| Material | Forbidden gap (eV) |
|---|---|
| Al23O27N5 | 6.2 |
| BaSiN2 | 4.1 |
| Ga0.999Eu0.001N | 3.39 |
| NaNO2 | 3.14 |